Band gap
- Ca2V2O7: 2.67 eV
- CaMg1.42Zn0.58N2: 2.8 eV
- CaBi4Ti4O15: 3.36 eV
- CdGa2S2Se2: 2.67 eV
- Tl4CdI6: 2.8 eV
- CdSe: 1.74 eV
- Cd0.2945Hg0.7055Te: 0.22 eV
- Ca2CdTeO6: 3.9 eV
- Cd0.2595Hg0.7405Te: 0.16 eV
- CsCdYSe3: 2.54 eV